By experiment, one obtains for DyNiC2 (Amm2, polycrystal, 295 K) a unit cell of a = 3.571 Å.
Measurements on YbCuBi (P63mc, powder) yield a unit cell of a = 4.581 Å, c = 7.857 Å.
By experiment, one obtains for CaSi (Cmcm) a unit cell of a = 4.59 Å, b = 10.795 Å, c = 3.91 Å, 24.22 Å³ per atom.
Measurements on K2UMo2O10 (P21/c) yield a unit cell of 17.63 Å³ per atom.
Measurements on DyNi0.59Sb2 (P4/nmm, 298 K) yield a unit cell of a = 4.284 Å, c = 9.266 Å.
Measurements on Ba0.95Ca0.05TiO3 (P4mm, 295 K) yield a unit cell of a = 3.992 Å, c = 4.027 Å.
By experiment, one obtains for Gd3Ru2Ge3 (Cmcm) a unit cell of a = 4.261 Å, b = 10.91 Å, c = 14.026 Å.
Measurements on GdRhIn5 (P4/mmm) yield a unit cell of a = 4.606 Å, c = 7.439 Å.
By experiment, one obtains for La1.94Sr0.06CuO4 (Cmce) a unit cell of b = 13.193 Å.
By experiment, one obtains for NdNi0.72Bi2.14 (P4/nmm, 295 K) a unit cell of a = 4.52 Å, c = 9.53 Å.
Measurements on CsTmZnTe3 (Cmcm, 153 K) yield a unit cell of a = 4.347 Å, b = 16.712 Å, c = 11.516 Å, 34.86 Å³ per atom.
By experiment, one obtains for SbNCl8O (P21/c) a unit cell of 27.21 Å³ per atom.
By experiment, one obtains for K5SnAs3 (P21/c, 293 K) a unit cell of b = 8.299 Å.
By experiment, one obtains for Ba3Tb2O5Cl2 (I4/mmm, 200 K) a unit cell of a = 4.432 Å, c = 24.765 Å.
Measurements on Th7Co3 (P63mc) yield a unit cell of a = 9.83 Å, c = 6.17 Å, 25.82 Å³ per atom.
Measurements on Zr0.854Hf0.146SiO4 (I41/amd) yield a unit cell of c = 5.981 Å.
Measurements on Na2H16C12S4O7 (C2/c, 123 K) yield a unit cell of 11.40 Å³ per atom.
Measurements on YbSn3 (Pm-3m) yield a unit cell of a = 4.683 Å, 25.68 Å³ per atom.
By experiment, one obtains for Sm3SnN (Pm-3m, powder) a unit cell of a = 4.883 Å.
Measurements on CuIn0.775Zn0.225Se2 (I-42d, film) yield a unit cell of a = 5.784 Å, c = 11.609 Å.
Measurements on Sb (R-3m, 78 K) yield a unit cell of a = 4.301 Å, c = 11.232 Å, 29.99 Å³ per atom.
Measurements on Li2H2SeO5 (P21, 100 K) yield a unit cell of a = 5.586 Å, b = 5.009 Å, c = 8.435 Å.
By experiment, one obtains for Eu2AgGe3 (Fddd) a unit cell of a = 8.707 Å, b = 15.011 Å, c = 17.761 Å.
Measurements on TbGe2Pt (Immm) yield a unit cell of a = 4.334 Å, b = 8.717 Å, c = 16.321 Å, 19.27 Å³ per atom.
By experiment, one obtains for Na3Li3Al2F12 (Ia-3d) a unit cell of a = 12.1 Å, 11.07 Å³ per atom.
By experiment, one obtains for H5C5NO (P21/c, 98 K) a unit cell of 9.60 Å³ per atom.
By experiment, one obtains for AgBiS2 (P-3m1) a unit cell of a = 4.07 Å, c = 19.06 Å, 22.79 Å³ per atom.
By experiment, one obtains for CoCr0.5Dy0.075Fe1.425O4 (Fd-3m) a unit cell of a = 8.369 Å.
Measurements on SmRuAsO (P4/nmm) yield a unit cell of c = 8.191 Å.
Measurements on CuGaSeTe (I-42d, film) yield a unit cell of a = 5.801 Å, c = 11.555 Å.
By experiment, one obtains for Fe2Cu2Ge4O13 (P21/m, 200 K) a unit cell of 11.83 Å³ per atom.
By experiment, one obtains for BiFe0.9Cu0.1O3 (R3c, nanostructure) a unit cell of a = 5.581 Å, c = 13.879 Å.